CdLa₂O₂Se₂
Band gap: 3.3 eV

CuAl0.75Ga0.25O2
Band gap: 3.17 eV

Li₂SrTa₂O₇
Band gap: 3.9 eV

SrSn0.8Al0.2O3
Band gap: 4.0 eV

Pb₂Ti₄O₉F₂
Band gap: 3.0 eV

Zn₃Pb₃TeV₂O₁₄
Band gap: 3.68 eV

Ti0.9532V0.0468O2
Band gap: 3.12 eV

TaON (P21/c)
Band gap: 2.4 eV

Sr₂ZnCu₂(SeO)₂
Band gap: 2.16 eV

Be₂SiO₄
Band gap: 8.5 eV